Eg(thallium(I) sulfide) = 1.2 eV. Eg(ScTlS2) = 1.51 eV. Dithallium tritelluride (Tl2Te3) (Eg = 0.7 eV) is a semiconductor. CdTl2Se4 is a semiconductor whose forbidden gap is around 0.84 eV.